U₃Ni₃Sb₄ is known to have a band gap of 0.27 eV. What is the band gap of Co(SbO₃)₂? It is 1.82 eV. With a band gap of about 4.2 eV, Sr₂InSbO₆ is a wide-gap material. Sm₄GaSbS₉ has a band gap of approximately 2.23 eV. For NaSbSe₂, $E_g$ = 1.3 eV. Gd₂FeSbO₇ is a semiconductor. Its band gap is 2.15 eV. CoSbS exhibits a band gap of 0.69 eV. How wide is the band gap in ZrIrSb? It's 1.9 eV. ErPdSb is a narrow-gap material whose band gap is 0.28 eV. The conduction band of AlSb lies around 1.6 eV above its valence band.